{"formula": "Ti3Al (P63/mmc)", "source": "measured", "formation enthalpy [kJ/mol]": -100}
{"formula": "NbB2 (P6/mmm, 298 K)", "source": "measured", "formation enthalpy [kJ/mol]": -219}
{"formula": "NaH (Fm-3m, powder, 298 K)", "source": "measured", "formation enthalpy [kJ/mol]": -56}
{"formula": "FeN0.91 (F-43m, 298 K)", "source": "measured", "formation enthalpy [kJ/mol]": -47}